Experiment gives GaP (F-43m, Hall, 295 K) an electron mobility of 165 cm²/(V s).

Experiments find that CsPbCl3 (Pnma, drift, 295 K) has an electron mobility of 28 cm²/(V s).

Experiment gives InS (Pnnm, Hall, 295 K) an electron mobility of 50 cm²/(V s).

Experiment gives InAs0.1P0.9 (F-43m, 1.8e+16 carriers per cm³, Hall, 300 K) an electron mobility of 2720 cm²/(V s).